The gap of LaWN3 (1.2 eV) is narrower than that of Cu2WO4 (1.97 eV).

NaBi(WO4)2 is a wide-gap material with a gap of 3.47 eV.

WO3 and Bi2W2O9 have gaps of 2.7 and 3.0 eV, respectively.

Take the gap of WO2Cl2 to be approximately 2.8 eV.